| formula | thermal conductivity [W/(m K)], experimental |
|---|---|
| Pb0.5Sn0.5Te0.9Se0.1 (Fm-3m, subtracted, 295 K) | 0.6 |
| Cs3Bi2I6Cl3 (P-3m1, 295 K) | 0.22 |
| VCu3Se4 (P-43m, 295 K) | 4.27 |
| Ge2Sb2Te5 (P-3m1, film, subtracted, 300 K) | 0.45 |
| AgSbS2 (Fm-3m, 300 K) | 0.4 |
| AlSi2HO6 (P-1, polycrystal, 306 K) | 4.94 |
| MgZn2Se3 (P63mc, 295 K) | 2.287 |
| TiFeO3 (R-3, polycrystal, 308 K) | 2.51 |
| Y2Si2O7 (C2/m, polycrystal, 295 K) | 6.3 |
| CaCO3 (R-3c, along c, 303 K) | 3.63 |
| Y2Si2O7 (C2/m, 295 K) | 5.4 |
| LiY0.98Er0.02F4 (I41/a, in the basal plane, 300 K) | 6 |